Sr(ZnN)₂ is a semiconductor. Its energy gap is 1.6 eV. The energy gap of Ba₃NaN is 0 eV, as it is metallic. Nb₃Al₂N is a metal ($E_g$ = 0 eV). For NH₄Zn₂BO₃Cl₂, the energy gap is around 6.53 eV. For BaSiN₂, $E_g$ = 4.1 eV. The valence and conduction bands of Mg₂PN₃ are separated by around 5.0 eV. What is the energy gap of Nb₄N₃? It has none, as it is a metal. The conduction band of Mn0.55Zn0.45GeN2 lies approximately 2.6 eV above its valence band. Another example is trisilicon tetranitride, with an energy gap of approximately 5.05 eV. It takes around 5.25 eV to lift an electron across the energy gap of Ba₃Si₆O₁₂N₂.